Cu(OH)Cl
Band-gap energy: 2.4 eV

CaO
Band-gap energy: 7.0 eV

Sr2TiO4
Band-gap energy: 3.52 eV

SrHfO3
Band-gap energy: 6.1 eV

Cu3LiSn2O6
Band-gap energy: 2.2 eV

Tm2O3
Band-gap energy: 5.4 eV

LiFeP2O7
Band-gap energy: 2.58 eV

MgGeO3
Band-gap energy: 5.68 eV

PrZnAsO
Band-gap energy: 1.9 eV

Li4WO5
Band-gap energy: 4.0 eV